Bi2O2(BO2(OH)) is characterized by a band gap of approximately 2.85 eV.

Bi2O2(OH)(NO3) possesses a band gap of 3.24 eV.

Ba1.812H2.618Br has a band gap of around 3.1 eV.

For C4H19Cs19Hg7N4Se19, E_g = 2.1 eV.

The conduction band of NiOOH lies about 1.75 eV above its valence band.

CeRuSiH is metallic, so its band gap is 0 eV.